Measured properties

- MgB2 (P6/mmm, polycrystal): Sc-rich edge of the miscibility gap in Mg1-xScxB2, as nominal x in percent (uncertainty 1): samples between about 2% and 12% Sc separate into two phases, and those from 12% to 27% form an AlB2-type solid solution: value (measured) 12 % of Mg replaced by Sc
- MgB2 (P6/mmm): Sc-poor edge of the miscibility gap in Mg1-xScxB2 reacted at 950 to 1280 degC (uncertainty 1 percentage point); between about 2% and 12% Sc, samples separate into Sc-poor and Sc-rich phases: value (measured) 2 % of Mg replaced by Sc